For Li2PbGeS4, Eg = 2.41 eV.

LiMo6Se8 is a metallic conductor, and has no energy gap.

With an energy gap of around 2.0 eV, Li0.02Mg0.99Zr0.99N2 is a semiconductor.

Lithium hexathiohypodiphosphate (Li4P2S6) (Eg = 3.74 eV) is a wide-gap material.